Values from experiment

| formula | unit cell, lab-measured |
|---|---|
| Na2Mn2O3 (P43212, 293 K) | a = 6.42 Å, c = 9.48 Å, 14.0 Å³ per atom |
| C14H8N2OS (P-1, 298 K) | 11.3 Å³ per atom |